Fe2Ge2Yb is a metal, with no band gap.

YbC6 has no band gap: it is a metal.

For CdYb2S4, the band gap is 2.5 eV.

For YbMo6Se8, the band gap is zero.